With a band gap of 3.79 eV, CaLa4Ti4O15 is a wide-gap material. K2Ti4O9's band gap is 3.54 eV. Ti4Ir2O is a metal, with no band gap. Ca3Ti2O7 has a 3.94 eV band gap. What is the band gap of Ti3Se4? It has none, as it is a metal. The band gap in CeTi2O6 amounts to about 2.7 eV. Ti0.9375V0.0625O2 is a semiconductor. Its band gap is 2.91 eV. Ti3Bi is a metallic conductor, and has no band gap. Na2La2Ti3O10 possesses a band gap of about 3.5 eV. It takes approximately 3.54 eV to lift an electron across the band gap of Rb3Ti3P5O20.